The gap is 2.3 eV for C22H18NPCuI, 0 eV for W2C, 0 eV for KC3, 3.9 eV for C14H10, 0 eV for YB2C2, 5.47 eV for C (diamond), 0 eV for Sc3FeC4, 2.49 eV for C7H8N2O2, 4.32 eV for ZnCN2 and 2.09 eV for B4C.